How wide is the band gap in Cu₃DyS₃? It's approximately 1.6 eV.

The valence and conduction bands of S are separated by approximately 2.6 eV.

LaMg₆Ga₆S₁₆ has a wider band gap (3.0 eV) than RuS1.92 (1.29 eV).

AgLaSiS₄ (P21/c) has a band gap of about 3.33 eV.

Na₄SnS₄ (Eg = 3.25 eV) is a wide-gap material.